CsPb2Cl1.77Br3.23 exhibits a bandgap of about 3.91 eV.

For AgPbBiTe3, $E_g$ = 0.28 eV.

For PbFe12O19, $E_g$ = 2.3 eV.

PbTe0.45Se0.35S0.2 is a narrow-gap material with a bandgap of 0.34 eV.

PbIn6Te10 is known to have a bandgap of 1.08 eV.

The valence and conduction bands of Na6Pb3(PS4)4 are separated by around 2.7 eV.